AgMo₆S₈ has no band gap: it is a metal. How wide is the band gap in AgPbBiTe₃? It's approximately 0.28 eV. Ag₂SnTe₃'s band gap is approximately 0.08 eV. The valence and conduction bands of AgAl0.2Ga0.8O2 are separated by around 2.31 eV. Consider NbAgSe₂O₇, which has a band gap of 3.12 eV. The accepted value for the band gap of AgInO₂ is about 1.92 eV.